Researchers measured YCu2Bi2Se2O4 (I4/mmm, from the low-temperature heat capacity, on a polycrystal) and found that its Debye temperature is 239 K.
When Mo2C (Pbcn, polycrystal, elastic) is measured, the Debye temperature is 559 K.
When CuCl (F-43m) is measured, the Debye temperature is 179 K.
Researchers measured Mo (Im-3m, elastic) and found that its Debye temperature is 474.2 K.
When KF (Fm-3m, elastic) is measured, the Debye temperature is 335.9 K.
Researchers measured Cr2AlC (P63/mmc, polycrystal, calorimetric) and found that its Debye temperature is 673 K.
When Ba0.5Sr0.5Pb3 (P63/mmc, calorimetric) is measured, the Debye temperature is 127 K.
Researchers measured LaSi2Ni (Cmcm, calorimetric) and found that its Debye temperature is 451 K.
Researchers measured YPd2Sn (Fm-3m, calorimetric) and found that its Debye temperature is 165 K.
Researchers measured Te2AuI (Pmma, calorimetric) and found that its Debye temperature is 140 K.
Researchers measured CsFe2As2 (I4/mmm, ThCr2Si2-type tetragonal, calorimetric) and found that its Debye temperature is 275 K.
When HgSe (F-43m, elastic) is measured, the Debye temperature is 151 K.